Another example is IrSe2, with a bandgap of approximately 1.0 eV. TlInSe2 possesses a bandgap of 1.21 eV. NaInS0.5Se1.5 is a semiconductor. Its bandgap is 2.48 eV. The bandgap in SiSe2 amounts to about 2.4 eV.